Reported measurements

- AsS (C2/c): As-As bond length within the As4S4 molecule of beta-As4S4 at 2.70 GPa of hydrostatic pressure, down from 2.5819 A at ambient pressure: value (experimental) 2.564 A
- InN (P63mc, film): Ga-N nearest-neighbour bond length (uncertainty 0.02 A) in wurtzite InN with 39.9% of the In replaced by Ga; shorter than the In-N bond of 2.15 A measured in pure InN: value (experimental) 1.97 A
- Ba(AsPd)2 (P4/mmm, 295 K): Lattice constant a at room temperature of the unchanged P4/mmm (CeMg2Si2-type, one formula unit per cell) polymorph of BaPd2As2, the reference for comparison with the I4/mmm polymorph; the value itself, not a difference: value (experimental) 4.3438 A
- LaNbO4 (C2/c): Length of the unique (twofold) monoclinic axis at 3.26 GPa hydrostatic pressure, down from 11.5227 A at room pressure: value (experimental) 11.365 A